Laboratory data

In the laboratory, SrTe (Fm-3m, powder) shows a bulk modulus of 40 GPa.

According to lab measurements, CdGa2Se4 (I-4) has a bulk modulus of 41.5 GPa.

In the laboratory, CdTe (F-43m) shows a bulk modulus of 42.4 GPa.

According to lab measurements, EuGe3Ir (I4mm, powder) has a bulk modulus of 101.4 GPa.

In the laboratory, MgO (Fm-3m, B1 halite (rocksalt)) shows a bulk modulus of 159.6 GPa.

According to lab measurements, Mn2SiO4 (Pnma, 295 K) has a bulk modulus of 129.8 GPa.

According to lab measurements, MnHO2 (P21/c, powder) has a bulk modulus of 98 GPa.

In the laboratory, TmPO4 (I41/amd, powder, zircon) shows a bulk modulus of 135 GPa.